Experiment gives Li3AlMo2(AsO7)2 (P-1, 298 K) a unit cell of a = 5.213 Å, b = 5.426 Å, c = 9.474 Å.
Experiments find that SbH10C2I4NO2 (P21/c, 85 K) has a unit cell of 16.30 Å³ per atom.
Experiment gives CaF2 (Pnma) a unit cell of a = 6.018 Å, b = 3.614 Å, c = 7.023 Å.
Experiment gives Yb3Cu6Sn5 (Immm) a unit cell of a = 4.365 Å, b = 9.834 Å, c = 12.827 Å, 19.66 Å³ per atom.
Experiment gives C8H15ClN2O4 (P21/c, 293 K) a unit cell of b = 11.933 Å.
Experiment gives Ba6In5N (R-3c, 293 K) a unit cell of a = 8.234 Å, c = 44.12 Å, 35.98 Å³ per atom.
Experiments find that AgCSN (C2/c) has a unit cell of 17.71 Å³ per atom.
Experiment gives Ce2CN3Cl (Cmmm, 293 K) a unit cell of a = 9.527 Å, b = 13.34 Å, c = 3.94 Å, 17.88 Å³ per atom.